The gap of dicalcium magnesium disilicate (Ca₂MgSi₂O₇) is around 7.0 eV.

UIrSi₃ has no gap: it is a metal.

Dicobalt silicide is a metal, with no gap.

UPt₂Si₂ is metallic, so its gap is 0 eV.

Consider Ir₃Si₅, which has a gap of about 1.2 eV.

Ba₃SiO has a gap of 0.62 eV.

For Rh₃Si₅Y₂, the gap is zero.

For molybdenum borosilicide, the gap is zero.

Si₄Al₂O₂N₆ is characterized by a gap of 6.2 eV.

The valence and conduction bands of SiBiTe₃ are separated by 0.25 eV.